It takes around 1.13 eV to lift an electron across the bandgap of PbSb2S4. Eg(Cu2ZnSiS4) = 3.04 eV. The conduction band of Bi1.1Sb0.9Te2S lies approximately 0.36 eV above its valence band. Rb3Ta2AsS11's bandgap is 2.21 eV.